The conduction band of Cd0.97Be0.03Te lies approximately 1.61 eV above its valence band. Consider Cd(InTe2)2, which has a bandgap of approximately 1.15 eV.